composition	unit cell (experimental)
Yb3Ag2 (P4/mbm)	a = 8.219 Å, c = 4.218 Å, 28.49 Å³ per atom
C5H3NO2Se (P21/c, 293 K)	12.38 Å³ per atom
Mn3Al9Si (P63/mmc)	a = 7.513 Å, c = 7.745 Å
H4C6OF2 (P212121, 298 K)	a = 4.806 Å, b = 5.717 Å, c = 20.077 Å, 10.61 Å³ per atom
Cu2SnS3 (Cc, nanostructure)	a = 6.64 Å
Cs3MnI3Cl2 (P4212, 296 K)	a = 14.412 Å, c = 15.211 Å
Rb2PdC2 (P-3m1, powder, 4 K)	a = 5.323 Å, c = 5.299 Å
Co2NiS4 (Fd-3m, powder)	a = 9.392 Å
Ti4.952Si2.8Al0.248 (P63/mcm)	a = 7.47 Å, c = 5.157 Å
ErNi7B3 (I41/amd)	a = 7.658 Å, c = 15.58 Å, 10.38 Å³ per atom
CeVO4 (I41/amd)	a = 7.4 Å, c = 6.497 Å, 14.83 Å³ per atom
PbMoO4 (I41/a, scheelite-type tetragonal, 296 K)	a = 5.432 Å, c = 12.114 Å
CH7O2N6SF5 (P-1, 293 K)	10.11 Å³ per atom
Ca0.98Sm0.02TiO3 (Pnma, doped, orthorhombic perovskite, Pnma setting)	a = 5.442 Å, b = 7.646 Å, c = 5.384 Å
BaTi0.98W0.02O3 (P4mm)	a = 3.999 Å, c = 4.023 Å
KNiPO4 (Pna21)	a = 8.64 Å, b = 9.28 Å, c = 4.93 Å, 14.12 Å³ per atom
MoF6 (Pnma)	a = 9.387 Å, b = 8.53 Å, c = 4.953 Å, 14.16 Å³ per atom
Ru0.85Co0.15O2 (P42/mnm)	a = 4.506 Å, c = 3.057 Å
PrB2Ru3 (P6/mmm)	a = 5.554 Å, c = 3.006 Å, 13.38 Å³ per atom
PrN (Fm-3m)	a = 5.302 Å, 18.63 Å³ per atom
Ba4Ga2FeS6F4 (Pnma, 293 K)	a = 12.694 Å, b = 18.867 Å, c = 6.116 Å, 21.54 Å³ per atom
RbCeS2 (R-3m)	a = 4.249 Å, c = 22.851 Å
Sn2ClF3 (P212121)	a = 7.88 Å, b = 7.88 Å, c = 7.88 Å, 20.39 Å³ per atom
BP (F-43m, zinc blende)	a = 4.534 Å
ThNiSi2 (Cmcm, powder, orthorhombic, CeNiSi2-type)	a = 4.126 Å, b = 16.388 Å, c = 4.101 Å
YbFe4Ge2 (P42/mnm)	a = 7.228 Å, c = 3.876 Å, 14.47 Å³ per atom
KAg2SbS3 (P-1, 293 K)	24.70 Å³ per atom
BiSBr0.1Cl0.9 (Pnma)	a = 7.819 Å, b = 4.002 Å, c = 9.934 Å
YbAu2 (I4/mmm)	a = 3.63 Å, c = 8.891 Å, 19.53 Å³ per atom
YbBr3 (R-3, powder)	a = 6.98 Å, c = 19.106 Å
YbNi4P2 (P42/mnm, powder, tetragonal ZrFe4Si2 type, 300 K)	a = 7.056 Å, c = 3.588 Å
SrPbO3 (Pnma, powder)	c = 5.855 Å